| Material | $E_g$ (eV) |
|---|---|
| YMg₂Cu₉ | 0 |
| Y₄Ti(SeO)₄ | 0.32 |
| NaYbSe₂ | 1.9 |
| YbFe₄Sb₁₂ | 0 |
| Yb | 0 |
| YbMnO₃ | 1.35 |
| KYbSiS₄ | 2.34 |
| NaYbO₂ | 4.5 |
| YbPd | 0 |
| YbZnSn | 0 |